The band gap is 0 eV for BaPb3, 0 eV for Ca3PbN, 0.55 eV for PbFe2Te4, 0.41 eV for PbS, 2.57 eV for PbGeS3, 1.59 eV for Pb19As26S58, 0.2 eV for PbBi2Te4, 0.11 eV for Pb0.85Sn0.15Te, 3.4 eV for Pb0.4Ca0.3Sr0.3MoO4 and 3.68 eV for Zn3Pb3TeV2O14.